What is the bandgap of Pt₅Th? It has none, as it is a metal.

Pr₂TeO₆'s bandgap is around 3.7 eV.

Ga2Se0.3Te2.7 is known to have a bandgap of about 1.15 eV.

MoTe₂ and Cs₂Te have bandgaps of 1.0 and 3.3 eV, respectively.

TlInTe₂'s bandgap is around 0.86 eV.